Some typical values of the forbidden gap are 3.22 eV for cobalt tantalate (CoTa2O6), 0 eV for cobalt disulfide, 0.4 eV for cobalt phosphosulphide (CoPS) and 0 eV for Mn2CoGa.